Consider Tb₄O₄Se₃, which has a band gap of 1.38 eV.

Take the band gap of TbCrO₃ to be approximately 3.27 eV.